Table 6. Forbidden gap of some solids
Material	Eg (eV)
iron diphosphide	0.37
silicon diphosphide (SiP₂)	2.0
V₃PN	0
thorium(IV) phosphide (Th₃P₄)	0.43
palladium diphosphide	0.65
Zn₂PN₃	3.7
P₃Pd₇	0
BaNb₂P₂O₁₁	3.55
yttrium(III) phosphide (YP)	1.0
Ga0.51In0.49P	1.9